Band-gap energy
- CeCd3P3: 0.75 eV
- CdSiP2: 2.2 eV
- EuCdGeS4: 2.5 eV
- Zn5CdSe6: 2.43 eV